Gap
- PdSe₂: 0.4 eV
- BeSe: 4.2 eV
- Sr₂MgSi₂O₇: 7.0 eV
- Cu₂SrSiS₄: 3.04 eV